| Crystal | Gap (eV) |
|---|---|
| NaAg2 | 0 |
| Na2ZnGe2S6 | 3.25 |
| NaHfCuSe3 | 1.3 |
| Na6CdS4 | 2.92 |